Energy gap
- Cs2HfCl6: 5.6 eV
- BaHf0.176Zr0.824S3: 1.88 eV
- CsHgNCl2O3: 3.1 eV
- HgIn2S4: 2.0 eV
- Hg2GeSe4: 1.17 eV
- HgTlS2: 1.28 eV
- Rb2Hg3Sn2S8: 2.4 eV
- HgS: 2.0 eV
- CaHg5: 0 eV
- CsHgBr3: 3.0 eV